Bandgap
- Cs3Bi2Br9: 2.54 eV
- Bi2O3 (α): 2.85 eV
- BiOBr0.625I0.375: 1.84 eV
- HgBi2S4: 1.41 eV